{"formula": "CaF2 (Fm-3m, at 589 nm)", "source": "lab-measured", "refractive index": 1.434}
{"formula": "PbZr0.2Ti0.8O3 (P4mm, film, at 633 nm)", "source": "lab-measured", "refractive index": 2.607}
{"formula": "ScAlMgO4 (R-3m, at 900 nm, YbFe2O4 type, in the basal plane)", "source": "lab-measured", "refractive index": 1.8237}
{"formula": "SiC (F-43m, 300 K)", "source": "lab-measured", "refractive index": 2.55}
{"formula": "CsClO4 (Pnma, powder, at 589 nm, least principal value)", "source": "lab-measured", "refractive index": 1.473}
{"formula": "Al2SiO5 (Pnma, at 589 nm, middle principal value)", "source": "lab-measured", "refractive index": 1.66}
{"formula": "CuCl2(H2O)2 (Pmna, at 589.3 nm, greatest principal value)", "source": "lab-measured", "refractive index": 1.745}
{"formula": "Cs2CoCl4 (Pnma, powder, at 589 nm, least principal value)", "source": "lab-measured", "refractive index": 1.575}
{"formula": "K0.94Na0.06FeS2O8 (C2/m, at 589 nm, least principal value)", "source": "lab-measured", "refractive index": 1.593}
{"formula": "BAs (F-43m, at 908 nm)", "source": "lab-measured", "refractive index": 3.04}
{"formula": "K2MgS2O14H12 (P21/c, powder, at 589 nm, middle principal value)", "source": "lab-measured", "refractive index": 1.462}
{"formula": "Mg0.36Zn0.64O (P63mc, in the basal plane)", "source": "lab-measured", "refractive index": 1.785}
{"formula": "AlHO2 (Cmc21, at 589 nm, middle principal value)", "source": "lab-measured", "refractive index": 1.652}
{"formula": "NaIO4 (I41/a, powder, at 589 nm, in the basal plane)", "source": "lab-measured", "refractive index": 1.705}
{"formula": "MgCl2(H2O)6 (C2/m, at 589 nm, least principal value)", "source": "lab-measured", "refractive index": 1.498}
{"formula": "LiAlSi2O6 (C2/c, at 589 nm, least principal value)", "source": "lab-measured", "refractive index": 1.653}
{"formula": "LiTaO3 (R3c, at 2000 nm, along c)", "source": "lab-measured", "refractive index": 2.1115}
{"formula": "Pb0.621Cd0.3Sr0.079F2 (Fm-3m, at 632.8 nm, 293 K)", "source": "lab-measured", "refractive index": 1.7084}
{"formula": "BaCl2O7H2 (C2/c, powder, at 589 nm, greatest principal value)", "source": "lab-measured", "refractive index": 1.634}
{"formula": "PbZr0.6Ti0.4O3 (R3m, at 800 nm)", "source": "lab-measured", "refractive index": 2.45}
{"formula": "AgGaSe2 (I-42d, at 1045 nm, in the basal plane)", "source": "lab-measured", "refractive index": 2.7044}
{"formula": "KTa0.63Nb0.37O3 (Pm-3m, at 633 nm)", "source": "lab-measured", "refractive index": 2.2717}
{"formula": "KIO3 (P1, at 589.3 nm, greatest principal value)", "source": "lab-measured", "refractive index": 1.8358}
{"formula": "Na0.996Ca0.003Mn1.029Fe0.005Al0.007Ti0.003Mg0.001Si1.965O6 (C2/c, at 589 nm, least principal value)", "source": "lab-measured", "refractive index": 1.75}